Experiments find that Na3H2OsO6 (P21/m, 293 K) has a unit cell of 11.71 Å³ per atom.
Experiments find that C8H8N2O2 (C2/c, 133 K) has a unit cell of a = 10.186 Å, b = 11.051 Å, c = 7.654 Å.
Experiment gives K2Ni12As7 (P-6) a unit cell of a = 9.429 Å, c = 3.743 Å, 13.72 Å³ per atom.
Experiment gives LaAsO4 (I41/a) a unit cell of c = 11.861 Å.
Experiment gives AgBiO3 (R-3, powder) a unit cell of a = 5.641 Å, c = 16.118 Å.
Experiment gives MgRh2O4 (Fd-3m) a unit cell of a = 8.53 Å, 11.08 Å³ per atom.
Experiments find that Ba3Ho4O9 (R3) has a unit cell of a = 6.098 Å, c = 25.136 Å, 16.86 Å³ per atom.
Experiments find that CrAgP2S6 (P2/c, 293 K) has a unit cell of 20.25 Å³ per atom.